Take the bandgap of CsInSnS4 to be around 2.92 eV.

With a bandgap of 2.71 eV, CsSnCl2.7Br0.3 is a semiconductor.

Sn3Sb2 is a metallic conductor, and has no bandgap.

K2ZnSn2Se6 possesses a bandgap of 1.71 eV.